PbS0.5Se0.5 is characterized by a band gap of around 0.33 eV. For Tl2Sn2S5, the band gap is 1.17 eV. CaAl2S4 is known to have a band gap of 4.63 eV. For CrSBr, Eg = 1.5 eV. The accepted value for the band gap of SnP2S6 is 2.3 eV. Eg(Gd4GaSbS9) = 2.41 eV. The band gap in RbEr2AsS7 amounts to around 2.42 eV. NaZrCuS3's band gap is 1.4 eV. AgAlS2 (Eg = 3.13 eV) is a wide-gap material. The conduction band of KInSn2S6 lies 2.17 eV above its valence band.